Some typical values of the band-gap energy are 0 eV for Nb6C5, 0 eV for Nb4N3, 1.65 eV for Nb8Cu2O21 and 0 eV for Nb3Sn.